With a band gap of 5.1 eV, lithium nickel phosphate is an insulator. It takes about 2.7 eV to lift an electron across the band gap of strontium magnesium molybdate (Sr2MgMoO6). Sr2GaO3CuSe is characterized by a band gap of approximately 1.86 eV. Beryllium oxide is an insulator. Its band gap is about 10.6 eV.